Experimental results

compound & method & direction of the moments \\
\hline
K2FeH2Cl5O (Pnma, at 2 K, by magnetic susceptibility, on a single crystal) & experiment & along the 13.8 Å axis \\
CeRhGe3 (I4mm, at 1.5 K, by neutron diffraction, on a powder) & experiment & along c \\
KMnBi (P4/nmm, at 8.5 K, by neutron diffraction, on a powder) & experiment & along c \\
UO2 (Fm-3m, in a 3-k structure) & experiment & along ⟨111⟩ \\
Ge2Mn2Tb (I4/mmm, down to 3 K, by magnetometry, on a single crystal) & experiment & along c \\
CsMnBr3 (P63/mmc, at a low temperature, by neutron scattering) & experiment & in the basal plane \\
GdFeO3 (Pnma, of the Fe moments, below 2.5 K, for Fe) & experiment & along the 5.35 Å axis \\
EuMnBi2 (I4/mmm, for both Eu and Mn moments, at 4 K, by polarised neutron diffraction, on a single crystal) & experiment & along c \\
Mn4Ta2O9 (P-3c1, at 1 K, by neutron diffraction, on a powder) & experiment & along c \\
Mn2As (P4/nmm) & experiment & in the basal plane \\
CeIrGe3 (I4mm, of the Ce moments, at 1.5 K, by neutron diffraction, on a powder, for Ce) & experiment & along c \\
DyFe2Ge2 (I4/mmm, of the Dy moments, at 2 K, from the anisotropy of the magnetisation, on a single crystal, for Dy) & experiment & along c \\
FeCuO2 (R-3m) & experiment & along c \\
Fe5PB2 (I4/mcm, at 2 K, by magnetometry, on a single crystal) & experiment & along c \\
FeCl2 (R-3m) & experiment & along c \\
SmPt2Si2 (P4/nmm, down to 1.8 K, by magnetic susceptibility, on a single crystal) & experiment & along c \\